The accepted value for the gap of Sb0.4Bi0.6SeI is around 1.34 eV. The accepted value for the gap of SnS0.3Se0.7 is approximately 0.91 eV. ThAsSe has a gap of 0 eV. It is a metal. LaFS0.51Se0.49 has a gap of about 2.35 eV.